Reported measurements

Co2SnO4 (Fd-3m, for Co, 1.6 K) by measurement -> ordered moment 2.57 μB
YbMnO3 (P63cm, at 1.5 K, by neutron diffraction, on a powder, for Mn) by measurement -> ordered moment 3.23 μB
ErRh2Si2 (I4/mmm, powder, for Er, 4.2 K) by measurement -> ordered moment 7.74 μB
Ca3Ru2O7 (Cmc21, bilayered Ruddlesden-Popper n=2, field-induced ferromagnetic state, for Ru) by measurement -> ordered moment 1.73 μB
Ca2RuO4 (Pbca, powder, S-Pbca (insulating), for Ru) by measurement -> ordered moment 1.3 μB
Pd2MnIn (Fm-3m, powder, for Mn) by measurement -> ordered moment 4.3 μB
Co2SnO4 (Fd-3m, for Co, 1.6 K) by measurement -> ordered moment 2.18 μB
NiPS3 (C2/m, by neutron diffraction, for Ni) by measurement -> ordered moment 1.05 μB
U2SnRh2 (P4/mbm, for U) by measurement -> ordered moment 0.5 μB
RbFeS2 (C2/c, powder, for Fe) by measurement -> ordered moment 1.8 μB
HoFe9Mo3 (I4/mmm, for Fe, 6 K) by measurement -> ordered moment 0.8 μB
Bi4Fe5O13F (P42/mbc, powder, tetragonal Cairo pentagonal, phase I, for Fe, 1.5 K) by measurement -> ordered moment 3.33 μB
NdFeAsO (Cmme, powder, orthorhombic 1111-type (ZrCuSiAs-derived), for Fe) by measurement -> ordered moment 0.25 μB
BaFe2Se3 (Pnma, powder, for Fe, 5 K) by measurement -> ordered moment 2.75 μB
Mn2O3 (Pbca, powder, for Mn, 2 K) by measurement -> ordered moment 3.3 μB
CuFe2S3 (Pnma, orthorhombic cubanite, for Fe) by measurement -> ordered moment 3.2 μB
La0.2Y0.8MnSi (P4/nmm, for Mn, 2 K) by measurement -> ordered moment 2.1 μB
DyFe2Ge2 (I4/mmm, for Dy, 1.5 K) by measurement -> ordered moment 7.3 μB